LaS3Y
Forbidden gap: 2.0 eV

Y3GaS6
Forbidden gap: 2.88 eV

YRuO3
Forbidden gap: 0.07 eV

YCoC
Forbidden gap: 0 eV